Dihydrogen monoxide (H₂O) has a wider band gap (7.4 eV) than Ba₃(VO₄)₂ (3.8 eV). What is the band gap of BaZn(SeO₃)₂? It is about 3.8 eV. It takes around 3.24 eV to lift an electron across the band gap of Bi₂O₂(OH)(NO₃). For Y₂Mo₄O₁₅, the band gap is 3.5 eV. SrPd₃O₄ is known to have a band gap of about 0.22 eV.